Experimental results

By experiment, one obtains for V2O3 (R-3c, in the basal plane, 200 K) a plasma energy of 1.34 eV.
By experiment, one obtains for Au (Fm-3m, by Drude fit to optical constants) a plasma energy of 9.03 eV.
By experiment, one obtains for MgB2 (P6/mmm, roughly, along c, from the spectral weight below 1.7 eV, at room temperature, by ellipsometry and reflectivity, on a single crystal) a plasma energy of 6.3 eV.
By experiment, one obtains for LaH2 (Fm-3m, film) a plasma energy of 3.88 eV.
By experiment, one obtains for BaFe2As2 (I4/mmm, in the basal plane, 300 K) a plasma energy of 1.87 eV.
Measurements on YH2 (Fm-3m, film) yield a plasma energy of 4.45 eV.
Measurements on EuB6 (Pm-3m, 20 K) yield a plasma energy of 0.255 eV.
By experiment, one obtains for PtTe2 (P-3m1, in the basal plane, at 10 K, from infrared reflectivity, on a single crystal) a plasma energy of 3.43 eV.
By experiment, one obtains for TiN (Fm-3m, film) a plasma energy of 6.94 eV.
By experiment, one obtains for VN (Fm-3m, film, 300 nm) a plasma energy of 6.4 eV.
Measurements on ZrB12 (Fm-3m, at 25 K, by infrared reflectivity and ellipsometry, on a single crystal) yield a plasma energy of 5.5 eV.
Measurements on V (Im-3m) yield a plasma energy of 5.16 eV.